CsCdCl₃
Band gap: 4.75 eV

Ba₄Ge₃S₉Cl₂
Band gap: 2.91 eV

Cs₅Cu₃Cl₆I₂
Band gap: 3.74 eV

CoCl₂
Band gap: 3.35 eV